UPt₄Ir has no bandgap: it is a metal. GeIrTi is a metal ($E_g$ = 0 eV). For IrTi, the bandgap is zero. ZrIrSb ($E_g$ = 1.9 eV) is a semiconductor.